Reported measurements

Mo3Sb7 (Im-3m, 300 K) | measured | elastic constant C12 87 GPa